compound & method & unit cell \\
\hline
Y2NiGe3 (P6/mmm) & experiment & a = 4.066 Å, c = 4.025 Å \\